It takes 1.8 eV to lift an electron across the energy gap of Hf3N4.

MgSnN2 is known to have an energy gap of around 2.3 eV.

C30H38N2O2S2 ($E_g$ = 2.52 eV) is a semiconductor.

The conduction band of RbTaN2 lies about 2.5 eV above its valence band.